The band gap of CuPb₁₃Sb₇S₂₄ is 1.44 eV.

ZrS₂ has a 1.68 eV band gap.

Consider SnS1.2Se0.8, which has a band gap of 1.71 eV.

For RuSbTe, Eg = 0.5 eV.